Reported measurements

As measured, SrI2 (Pbca, for ¹²⁷I, the larger of two sites, by nuclear magnetic resonance, on a powder, for I) is found to have a quadrupole coupling of 214 MHz.